It takes 1.35 eV to lift an electron across the band gap of WS₂. W₂C has a band gap of 0 eV. It is a metal. What is the band gap of Be₂₂W? It has none, as it is a metal. Ba₂WO₅ possesses a band gap of 3.9 eV. OsW is a metal (Eg = 0 eV). Zn0.4Mg0.6WO4 exhibits a band gap of about 4.76 eV.